NiMnSb has a band gap of 0 eV. It is a metal.

It takes approximately 1.35 eV to lift an electron across the band gap of HoMnO3.